| Crystal | Eg (eV) |
|---|---|
| BaCuSeF | 3.0 |
| Ba1.764H2.529I | 3.1 |